The conduction band of Na2GeSe3 lies around 2.6 eV above its valence band.

K2Ag2SnSe4 (E_g = 1.8 eV) is a semiconductor.

CsPbPSe4 possesses a band gap of about 2.08 eV.

Li2In2GeSe6 and lithium indium selenide (LiInSe2) have band gaps of 2.3 and 2.86 eV, respectively.

Ga0.997B0.003Se exhibits a band gap of 1.96 eV.